ZrBe13
Band gap: 0 eV

ZrV2O7
Band gap: 2.05 eV

ZrNiSn
Band gap: 0.46 eV

Ba4Hf1.056Zr2.944S12
Band gap: 1.88 eV

Ti0.95Zr0.05O2
Band gap: 2.81 eV

Zr3Tl
Band gap: 0 eV